Band gap
- Tl₄GeS₄: 2.1 eV
- Ba₂ThCu₂S₅: 1.86 eV
- CuBS₂: 3.61 eV
- Cu₃BiS₃: 1.2 eV